For Ti0.96Cu0.04O2, the gap is 3.06 eV.

Take the gap of CuSbSe₂ to be approximately 1.1 eV.

Cu₃SbSe₄'s gap is approximately 0.31 eV.

The conduction band of CuNb₂O₆ lies 1.9 eV above its valence band.

The gap in EuErCuS₃ amounts to 1.93 eV.

The accepted value for the gap of CuCrO₂ is about 3.2 eV.

CuGaSnSe₄ is a semiconductor with a gap of around 1.42 eV.

Another example is CuTe₂Br, with a gap of about 1.2 eV.

Cu₆Ge₆O₂₄H₁₂ has a 3.76 eV gap.

Take the gap of TaCuS₃ to be approximately 1.24 eV.